Bi(SbTe2)3
Gap: 0.17 eV

MnTe
Gap: 1.3 eV

LiCu3TiTe4
Gap: 1.34 eV

RuTe2
Gap: 0.25 eV

SmTe
Gap: 0.63 eV

Ag2Te
Gap: 0.06 eV